What is the band gap of ThNi5? It has none, as it is a metal.

CeNiSi2 is a metallic conductor, and has no band gap.

K(NiSe)2 has a band gap of 0 eV. It is a metal.

Nickel monoboride is a metal (Eg = 0 eV).

Lutetium nickel borocarbide is a metal (Eg = 0 eV).

The accepted value for the band gap of nickel dibromide (NiBr2) is 3.5 eV.

LaNi2Ge2 has no band gap: it is a metal.

Holmium nickel borocarbide is metallic, so its band gap is 0 eV.

Another example is zirconium nickel tin, with a band gap of approximately 0.46 eV.

For YbNi2Ge2, the band gap is zero.